Zn0.9Mn0.1Ga2Se4 is a semiconductor with a bandgap of 2.34 eV.

Cs2HgSn3Se8 has a bandgap of 1.96 eV.

Going from Cu6GeWSe8 to Na0.35K0.65AsSe2, the bandgap rises from 1.59 eV to 2.01 eV.

Ga0.995B0.005Se is a semiconductor with a bandgap of 1.96 eV.

The valence and conduction bands of K2EuGeSe5 are separated by 1.84 eV.

For ReSeS, Eg = 1.39 eV.

Pb3Se2Br2's bandgap is 1.48 eV.

The bandgap of In2Mo15Se19 is 0 eV, as it is metallic.

Consider CdGa2Se4, which has a bandgap of about 2.43 eV.